Task: give the experimental result for LaYbO3 (Pnma, powder, for Yb, 1.5 K).
Answer: ordered moment 0.87 μB

Q: What ordered moment has been measured for YCo4Ga (P6/mmm, for Co, 293 K)?
A: 0.9 μB.